The band-gap energy is 0 eV for Y2C2Cl2, 2.35 eV for BiSbYO4Cl, 10.5 eV for CaCl2 and 3.33 eV for Cs2SnBr4.25Cl1.75.